Laboratory data

[measured] KP5Pb2O15 (Pc, 296 K): unit cell = 14.07 Å³ per atom
[measured] SnSe0.994Cl0.006 (Pnma): unit cell = a = 11.542 Å, b = 4.191 Å, c = 4.386 Å
[measured] UIr3 (Pm-3m): unit cell = a = 4.023 Å, 16.28 Å³ per atom
[measured] BaSn3 (P63/mmc, hexagonal): unit cell = a = 7.254 Å
[measured] In6Se7 (P21): unit cell = 25.55 Å³ per atom
[measured] Bi0.5Na0.5Ti0.3Zr0.7O3 (Pnma, 295 K): unit cell = a = 5.704 Å, b = 8.053 Å, c = 5.642 Å
[measured] HoGa (Cmcm): unit cell = a = 4.281 Å, b = 10.774 Å, c = 4.05 Å
[measured] Bi4Rh (Ia-3d, powder, cubic Ia-3d, 300 K): unit cell = a = 14.93 Å
[measured] CaMnSiO4 (Pnma): unit cell = b = 6.51 Å
[measured] BaVCu4P4O17 (P4212): unit cell = a = 9.56 Å, c = 7.16 Å, 12.12 Å³ per atom
[measured] CsGeI3 (R3m, 293 K): unit cell = a = 8.358 Å, c = 10.61 Å, 42.79 Å³ per atom
[measured] NiH10C6S4 (P4/n, 293 K): unit cell = a = 12.944 Å, c = 6.173 Å, 12.31 Å³ per atom
[measured] C20H22CuO4 (P-1, 200 K): unit cell = 9.38 Å³ per atom
[measured] Sm2(Zn2Ge)3 (P-62m, powder): unit cell = a = 7.612 Å, c = 4.052 Å
[measured] EuSnP (P4/nmm): unit cell = a = 4.278 Å, c = 8.762 Å, 26.73 Å³ per atom
[measured] K2PtCl6 (Fm-3m): unit cell = a = 9.64 Å, 24.88 Å³ per atom